composition, source, value [GPa]
"ZrO2 (P21/c, powder, 298 K): Zero-pressure isothermal bulk modulus K0 = -V dP/dV of monoclinic ZrO2, from the fall of cell volume under hydrostatic pressure at 298 K (Birch-Murnaghan fit with K0' = -3.6)", experimental, 159
"SiO2 (P3121, 873 K): Isotropic Young's modulus (Hill average) of quartz after heating changes it from the trigonal low form (P3121/P3221) to the hexagonal high form (beta, P6222/P6422), at 600 °C. An absolute value, not a difference; up from a mean 95.6 GPa for low quartz at room temperature", experimental, 98.71
"GeTe (R3m, powder): Pressure at which rhombohedral GeTe was seen to transform to the NaCl-type structure on hydrostatic compression at room temperature, with no detectable volume jump", experimental, 3
"NbC (Fm-3m, powder): Zero-pressure bulk modulus B0 = -V dP/dV of rock-salt NbC, from its volume compression up to 57 GPa, over which no phase transition was found (positive: volume falls as pressure rises)", experimental, 274
"HgS (P3221, powder): Lower pressure boundary of the cinnabar to rock-salt transition, as the 0 degC intercept of a line measured at 300-623 K that falls by 0.014 GPa per degC", experimental, 15.54
"LiScSi2O6 (C2/c, clinopyroxene, C2/c to P21/c): C2/c to P21/c transition on compression", experimental, 0.6
"TlInTe2 (I4/mcm): Pressure near which the Raman frequencies against pressure change slope at room temperature (assigned by Ves to a phase transition, which later X-ray diffraction did not find)", experimental, 7
"ZnTe (P3121, powder, cinnabar to Cmcm): ZnTe-II to ZnTe-III, earlier experiment", experimental, 12
"As2S3 (P21/c, powder, monoclinic layered orpiment): semiconductor to metal transition", experimental, 42
"YbVO4 (I41/amd, zircon): zircon to scheelite", experimental, 7.3
"CaCuO2 (P4/mmm, 295 K): Bulk modulus B0 from a Birch-Murnaghan fit to the fall in cell volume of infinite-layer CaCuO2 with pressure at room temperature, using only pressures below 6 GPa (below a reported isostructural transition)", experimental, 96
"InCuSe2 (I-42d, powder): Pressure of the structural transition of CuInSe2 from the tetragonal chalcopyrite phase to the NaCl-like cubic phase, on compression", experimental, 7.6
"NaV2O5 (Pmmn, powder, 295 K): Hydrostatic pressure at which the reversible transition from the orthorhombic Pmmn phase to a pseudotetragonal monoclinic phase is complete, on compression at room temperature (it starts near 25 GPa)", experimental, 35
"TiO2 (I41/amd, powder): Approximate pressure at which anatase powder transforms to the monoclinic baddeleyite structure on compression at room temperature (observed onset, not the equilibrium boundary)", experimental, 13
"EuB6 (Pm-3m, powder, 295 K): Resistance of the EuB6 cell volume to quasi-hydrostatic compression (not biaxial strain), as the zero-pressure bulk modulus B0 = -V dP/dV of a third-order Birch-Murnaghan fit from 1.5 to 30 GPa at room temperature (B0' = 4.1, V0 = 73.80 cubic angstroms); the lattice stays cubic throughout", experimental, 139
"EuB6 (Pm-3m): Quasi-hydrostatic pressure (compression, not biaxial strain) at which the ferromagnetic order of EuB6 collapses at 6-9 K; it stays ferromagnetic up to 18 GPa, and the order above is probably antiferromagnetic", experimental, 20
"Se (R-3m, powder, 295 K): Approximate transition pressure at which beta-Po-type Se (Se-V) forms from modulated monoclinic Se-IV, on compression at room temperature (gradual, between 70 and 90 GPa)", experimental, 80
"Xe (P63/mmc): Lower bound on the pressure at which the band gap of solid Xe (hcp at this pressure) closes: the temperature dependence of resistance is still semiconducting here, and has turned metallic by 138 GPa", experimental, 121
"VB (Cmcm, powder): Volume response of orthorhombic VB to pressure (all-round compression, not biaxial strain), given as the bulk modulus -V dP/dV from X-ray diffraction up to 37.5 GPa; positive means the cell shrinks as pressure rises. Uncertainty 5 GPa. The a axis shrinks most and the b axis least, with no phase transition", experimental, 301
"ZrH2 (I4/mmm, powder, 295 K): Zero-pressure bulk modulus K0 from a Birch-Murnaghan fit of volume against pressure up to 36.0 GPa at room temperature, with K0' fixed at 4.11", experimental, 160
"UAlCo (P-62m): Compressive uniaxial stress along c (which shortens c and stretches the (0001) plane equally in all directions; not a directly applied biaxial strain) above which ferromagnetic order is seen by NMR in otherwise paramagnetic UCoAl, with no field along c; compression is counted positive, and the stress is the average of an inhomogeneous one that orders only part of the sample", experimental, 0.08
"Zr (P63/mmc, polycrystal): Linear modulus of the a axis of hcp Zr under hydrostatic pressure, -a dP/da at zero pressure (positive: a shrinks as pressure rises), from a third-order Birch-Murnaghan fit with a0 = 3.2345 A and pressure derivative 4.43", experimental, 265.51
"Ba(NiAs)2 (I4/mmm, powder, 300 K): Approximate pressure at 300 K at which the a lattice constant of tetragonal BaNi2As2 shows an inflection, turning from shrinking to expanding, taken as the onset of the collapsed tetragonal state", experimental, 8
"LaP (Fm-3m): Approximate pressure at which rock-salt LaP transforms on compression to the tetragonal (P4/mmm, distorted CsCl-type) phase", experimental, 24